| Material | Energy gap (eV) |
|---|---|
| BiCuSO | 1.07 |
| Ba3In2Cu2S2O5 | 1.77 |
| Cu0.75Ag0.2InTe2 | 0.93 |
| Cu1.1Al0.9Se1.9 | 2.61 |
| copper selenophosphate (Cu3PSe4) | 1.35 |
| EuErCuSe3 | 1.79 |